According to lab measurements, CdS (P63mc) has a Poisson's ratio of 0.36.

In the laboratory, FeS2 (Pa-3, 295 K) shows a Poisson's ratio of 0.16.

According to lab measurements, MgSiO3 (Pnma, 300 K) has a Poisson's ratio of 0.22.

In the laboratory, SnTe (Fm-3m) shows a Poisson's ratio of 0.27.

In the laboratory, Ti2AlC0.5N0.5 (P63/mmc, 300 K) shows a Poisson's ratio of 0.18.

According to lab measurements, Ti6V4C7N3 (Fm-3m) has a Poisson's ratio of 0.21.

In the laboratory, Np (Pnma, polycrystal, 298 K) shows a Poisson's ratio of 0.22.

According to lab measurements, PbS (Fm-3m) has a Poisson's ratio of 0.28.